For LiPd2Ge, the band gap is zero. Pd2SnU2 has no band gap: it is a metal. For PdSn, the band gap is zero. LuPd3 has no band gap: it is a metal. Nb2PdSe5 is metallic, so its band gap is 0 eV. BiPd2 is a metallic conductor, and has no band gap. Pd0.5Co0.5 is a metallic conductor, and has no band gap. PdP2's band gap is 0.65 eV. PdTe has no band gap: it is a metal. What is the band gap of Pd? It has none, as it is a metal.